Ca3Mn2O7 possesses a band gap of 1.29 eV. MnNb3S6 is a metal (Eg = 0 eV). For manganese monogermanide (MnGe), the band gap is zero. Mn5Ge3 has no band gap: it is a metal. The band gap is 1.5 eV in Sm2Mn3Sb4S12, against 1.07 eV in LaOMnAs.